The bandgap in Cu2.95SbSe4 amounts to approximately 0.29 eV. How wide is the bandgap in Ba(CuSe)2? It's 1.63 eV. Take the bandgap of CuBaSiTe3 to be 1.65 eV. Cu2Se is a semiconductor whose bandgap is 1.2 eV. The accepted value for the bandgap of CuCo2O4 is 1.38 eV. The bandgap in Cu1.1Al0.9Se1.9 amounts to around 2.61 eV.